[experimental] CeYbS3 (Pnma, 193 K): unit cell = a = 16.368 Å, b = 3.956 Å, c = 21.058 Å
[experimental] Ce4Co2In0.986Ge4 (C2/m, 173 K): unit cell = a = 15.935 Å, b = 4.336 Å, c = 7.26 Å
[experimental] KAu5 (P6/mmm): unit cell = a = 5.663 Å, c = 4.483 Å, 20.75 Å³ per atom
[experimental] TaC0.99 (Fm-3m, powder, rocksalt (B1)): unit cell = a = 4.455 Å
[experimental] Y2Ni3Si5 (Ibam): unit cell = a = 9.565 Å, b = 11.128 Å, c = 5.645 Å
[experimental] K3GaF6 (I4/m): unit cell = a = 13.609 Å, c = 8.676 Å, 16.07 Å³ per atom
[experimental] CrBiO3 (C2/c, 80 K): unit cell = 11.77 Å³ per atom
[experimental] Sr2NiO2Cu2S2 (I4/mmm, powder, tetragonal Sr2Mn3Sb2O2 type): unit cell = a = 3.922 Å, c = 18.116 Å
[experimental] BaHfS3 (Pnma): unit cell = a = 7.002 Å, b = 9.915 Å, c = 6.995 Å
[experimental] Sr2YFe3O8 (P4/mmm): unit cell = a = 3.875 Å, c = 11.675 Å, 12.52 Å³ per atom
[experimental] C14H16CuF12N2O2 (Pna21, 150 K): unit cell = a = 19.898 Å, b = 8.889 Å, c = 10.714 Å
[experimental] Ag3As0.46Sb0.54S3 (R3c, 299 K): unit cell = a = 10.935 Å
[experimental] C19H14F6N2 (Pna21, 90 K): unit cell = a = 21.797 Å, b = 4.787 Å, c = 31.64 Å
[experimental] SrCo0.8Ni1.2As2 (I4/mmm): unit cell = a = 4.074 Å, c = 10.85 Å
[experimental] C21H20F2N2S (P-1, 293 K): unit cell = 10.35 Å³ per atom
[experimental] SnS (Pnma, orthorhombic, c, setting): unit cell = c = 3.984 Å
[experimental] Ba2NiWO6 (Fm-3m, polycrystal): unit cell = a = 8.075 Å
[experimental] ZnH8C6S2N4Cl2 (P21/c, 292 K): unit cell = 13.65 Å³ per atom
[experimental] MnTe2O5 (Pbcn): unit cell = a = 7.311 Å, b = 10.922 Å, c = 6.171 Å, 15.40 Å³ per atom
[experimental] YVSe2O8 (Aem2, 298 K): unit cell = a = 10.404 Å, b = 7.59 Å, c = 7.834 Å, 12.89 Å³ per atom
[experimental] Fe (Im-3m, 300 K): unit cell = a = 2.866 Å, 11.77 Å³ per atom
[experimental] InBi (P4/nmm): unit cell = a = 5.005 Å, c = 4.771 Å, 29.88 Å³ per atom
[experimental] TeVO4 (P21/c, beta, monoclinic, 10 K): unit cell = a = 4.392 Å, b = 13.515 Å
[experimental] ScPdSn (P-62c): unit cell = a = 7.475 Å
[experimental] FePH3C2O4 (Pmn21, 293 K): unit cell = a = 5.701 Å, b = 9.778 Å, c = 4.805 Å, 12.18 Å³ per atom
[experimental] Ni0.8Cu0.2Co2S4 (Fd-3m, nanostructure): unit cell = a = 9.404 Å
[experimental] KAg2PS4 (I-42m): unit cell = a = 6.647 Å, c = 8.169 Å, 22.56 Å³ per atom
[experimental] Na3GdBr6 (R-3): unit cell = a = 7.371 Å
[experimental] LiGaGe (P63mc): unit cell = a = 4.175 Å, c = 6.783 Å, 17.07 Å³ per atom
[experimental] Cs2Hg3Sn2S8 (P-1): unit cell = c = 9.157 Å
[experimental] BSF7 (Pnma): unit cell = a = 9.599 Å, b = 5.755 Å, c = 8.974 Å, 13.77 Å³ per atom
[experimental] CaSO4 (Cmcm): unit cell = a = 6.97 Å, b = 6.23 Å, c = 6.98 Å, 12.63 Å³ per atom